The conduction band of LaF3 lies about 9.7 eV above its valence band. NiF2 is characterized by a band gap of 9.0 eV. NaSb3F10 has a wider band gap (5.0 eV) than EuAgSeF (2.11 eV).